LaAlGe
Band gap: 0 eV

Cs2NaLa0.995Ce0.005Br6
Band gap: 5.95 eV

La2TiZnO6
Band gap: 3.9 eV

LaY
Band gap: 0 eV

LaCrO3
Band gap: 3.21 eV

La2SnSe5
Band gap: 1.65 eV